Band gap
- Ni₂MnGa: 0 eV
- Mn₃TeO₆: 2.6 eV